VAl(TeO₄)₂
Bandgap: 2.9 eV

YbV₂BiO₈
Bandgap: 2.6 eV

TbV₂BiO₈
Bandgap: 2.62 eV

Bi0.6Dy0.4VO4
Bandgap: 2.62 eV